{"formula": "Sc6FeTe2 (P-62m, polycrystal, 1.5 K)", "source": "measured", "unit cell": "a = 7.66 Å, c = 3.82 Å"}
{"formula": "C7H16F3NO3S (P-1, 173 K)", "source": "measured", "unit cell": "10.0 Å³ per atom"}
{"formula": "HfAl0.92Zn2.08 (Pm-3m)", "source": "measured", "unit cell": "a = 4.04 Å"}
{"formula": "KScP2O7 (P21/c, 293 K)", "source": "measured", "unit cell": "14.2 Å³ per atom"}
{"formula": "Mg2Ni0.9Co0.1 (P6222)", "source": "measured", "unit cell": "a = 5.21 Å, c = 13.26 Å"}
{"formula": "SnSe2 (P-3m1, powder)", "source": "measured", "unit cell": "a = 3.81 Å, c = 6.14 Å"}
{"formula": "BiSCl0.1I0.9 (Pnma)", "source": "measured", "unit cell": "a = 8.49 Å, b = 4.16 Å, c = 10.2 Å"}
{"formula": "LaSi (Pnma)", "source": "measured", "unit cell": "a = 8.38 Å, b = 3.99 Å, c = 6.02 Å, 25.2 Å³ per atom"}
{"formula": "Ba3CoSb2O9 (P63/mmc, hexagonal, stacked triangular lattice)", "source": "measured", "unit cell": "a = 5.86 Å, c = 14.46 Å"}
{"formula": "HfNbTaTiZr (Im-3m)", "source": "measured", "unit cell": "a = 3.41 Å"}
{"formula": "LiI (Fm-3m)", "source": "measured", "unit cell": "a = 6 Å, 27.0 Å³ per atom"}
{"formula": "Li3Tl (Fm-3m)", "source": "measured", "unit cell": "a = 6.67 Å, 18.6 Å³ per atom"}
{"formula": "SrGePt (P213)", "source": "measured", "unit cell": "a = 6.6 Å"}
{"formula": "AlCuH28S2ClO22 (P-1)", "source": "measured", "unit cell": "9.3 Å³ per atom"}
{"formula": "C14H6F2IN (P-1, 293 K)", "source": "measured", "unit cell": "12.5 Å³ per atom"}
{"formula": "CuMnO2 (P-1, powder, triclinic distorted delafossite, C-1 setting, 2 K)", "source": "measured", "unit cell": "a = 5.58 Å, b = 2.88 Å, c = 5.89 Å"}